Another example is calcium nitride, with a band gap of around 1.55 eV. With a band gap of 1.55 eV, calcium manganite is a semiconductor. Ca5Sb2(NH)2 is a semiconductor. Its band gap is approximately 1.88 eV. Ca5As2(NH)2 is characterized by a band gap of approximately 2.01 eV.